Sr0.93La0.07TiO3 has a gap of 3.15 eV.

The gap of Li2HfTeO6 is approximately 3.98 eV.